SrPd3O4
Band-gap energy: 0.22 eV

Li2SrSnS4
Band-gap energy: 3.1 eV

Sr0.95Ti0.995Cu0.005O3
Band-gap energy: 3.3 eV

Sr3B6Rh8
Band-gap energy: 0 eV

SrSi2O2N2
Band-gap energy: 5.88 eV

Li2SrSiS4
Band-gap energy: 3.94 eV

Sr3Sc2Ag2Se2O5
Band-gap energy: 2.4 eV

SrLa4Ti4O15
Band-gap energy: 3.82 eV

strontium
Band-gap energy: 0 eV

Sr2MnGe2O7
Band-gap energy: 3.5 eV